CeNiSi₂ has a bandgap of 0 eV. It is a metal.

Another example is Cu₂ZnSiS₄, with a bandgap of about 3.04 eV.

NbReSi has a bandgap of 0 eV. It is a metal.

Cu₂MgSiS₄ possesses a bandgap of 3.2 eV.